Reported measurements

GdZn (Pm-3m, powder, CsCl-type cubic, 300 K) by measurement -> unit cell a = 3.604 Å
Cu2FeIn2Se5 (P-42c, 298 K) by measurement -> unit cell a = 5.779 Å, c = 11.609 Å
MnO (Fm-3m) by measurement -> unit cell a = 4.451 Å, 11.02 Å³ per atom
H5C3N2ClO (P21/c, 173 K) by measurement -> unit cell 10.48 Å³ per atom
H13C6S2N3O9 (P-1, 293 K) by measurement -> unit cell 9.93 Å³ per atom
Ti0.9824La0.0176O2 (I41/amd, nanostructure) by measurement -> unit cell a = 3.789 Å, c = 9.47 Å
CoCrNi (Fm-3m, FCC solid solution) by measurement -> unit cell a = 3.568 Å
CeRhSi (P213) by measurement -> unit cell a = 6.231 Å